Ce3Al11 is metallic, so its band gap is 0 eV. Going from LiAlB14 to BaAl2S4, the band gap rises from 1.82 eV to 4.1 eV. The band gap of Ti3AlC2 is 0 eV, as it is metallic. Al2Te3 has a 2.5 eV band gap. What is the band gap of Al8Fe4Np? It has none, as it is a metal.